Laboratory data

- Ca(AuO2)2 (I41/a): unit cell (measured) a = 5.987 Å, c = 10.043 Å
- NaZr2MnF11 (C2/m, 293 K): unit cell (measured) 14.37 Å³ per atom
- TlCdBr3 (Pnma): unit cell (measured) a = 9.379 Å, b = 4.13 Å, c = 15.419 Å, 29.86 Å³ per atom
- Co1.8MnGa1.2 (Fm-3m): unit cell (measured) a = 5.79 Å
- H10C6N8O5 (P-1, 150 K): unit cell (measured) 8.95 Å³ per atom
- C12H16Br2CuN4O2 (P-1, 130 K): unit cell (measured) a = 3.927 Å, b = 8.034 Å, c = 12.376 Å
- Sc2Cd3Ge3O12 (Ia-3d): unit cell (measured) a = 12.458 Å, 12.08 Å³ per atom
- V2ZnO6 (C2): unit cell (measured) 11.07 Å³ per atom
- Ti0.03Zr0.97B2 (P6/mmm): unit cell (measured) a = 3.165 Å
- RbAlH4 (Pnma, powder): unit cell (measured) a = 9.286 Å, b = 5.939 Å, c = 7.578 Å
- SrMoO4 (I41/a): unit cell (measured) a = 5.411 Å, c = 12.056 Å, 14.71 Å³ per atom
- Gd2Fe17 (P63/mmc, hexagonal Th2Ni17-type, 300 K): unit cell (measured) a = 8.496 Å, c = 8.341 Å
- NbBi2O6 (Pbca, 295 K): unit cell (measured) a = 5.426 Å, b = 16.656 Å, c = 5.428 Å, 13.63 Å³ per atom
- NbFeSi (Pnma, powder): unit cell (measured) a = 6.236 Å
- C5H9NO5Rh (P-1): unit cell (measured) 9.78 Å³ per atom
- La1.04Y0.96Ni6.47Mn0.33Al0.20 (P63/mmc, hexagonal Ce2Ni7-type): unit cell (measured) a = 5.042 Å, c = 24.456 Å
- C2H5O2N (P21/c, 23 K): unit cell (measured) 7.58 Å³ per atom
- K2SnHgSe4 (I-42m): unit cell (measured) a = 8.068 Å, c = 6.95 Å, 28.27 Å³ per atom
- SnCSNF (Pnma, 100 K): unit cell (measured) a = 7.594 Å, b = 4.303 Å, c = 11.946 Å
- C13H14Cl2CoN2 (Imm2, 293 K): unit cell (measured) a = 11.693 Å, b = 12.715 Å, c = 4.425 Å, 10.28 Å³ per atom
- Dy2Ru3Ge5 (P4/mnc, 298 K): unit cell (measured) a = 10.927 Å, c = 5.697 Å
- Si0.29Ge0.71 (Ia-3): unit cell (measured) a = 6.84 Å
- PrFeAsO (P4/nmm, tetragonal ZrCuSiAs type, 300 K): unit cell (measured) a = 3.976 Å
- Cu30Ni29Sn41 (P63/mmc): unit cell (measured) a = 4.156 Å, c = 5.154 Å
- BaFeO2F (Pm-3m, powder, cubic perovskite, 4.2 K): unit cell (measured) a = 4.045 Å
- Cs2LiVS4 (Fddd): unit cell (measured) a = 5.832 Å, b = 13.61 Å, c = 24.177 Å, 29.98 Å³ per atom
- RbGa7 (R-3m): unit cell (measured) a = 6.602 Å, c = 28.566 Å, 22.46 Å³ per atom
- K3Zn2F7 (I4/mmm): unit cell (measured) a = 4.06 Å, c = 21.171 Å, 14.54 Å³ per atom
- Ga2O3 (C2/m, 273 K): unit cell (measured) 10.44 Å³ per atom
- Sr2TmRuO6 (P21/c, powder): unit cell (measured) a = 5.752 Å, b = 5.753 Å
- Na5LuW4O16 (I41/a): unit cell (measured) a = 11.38 Å, c = 11.29 Å, 14.06 Å³ per atom
- MgNi3C0.978 (Pm-3m, 295 K): unit cell (measured) a = 3.812 Å